Table 3. Band gap of some solids
Material	$E_g$ (eV)
La3SnGa5O14	4.6
GaTaO4	4.61
CuGa3S5	2.4
Ga4SnS7	3.1